$E_g$(Ga0.938In0.062As0.059Sb0.941) = 0.64 eV.

The conduction band of Ga1.4In0.6O3 lies 3.98 eV above its valence band.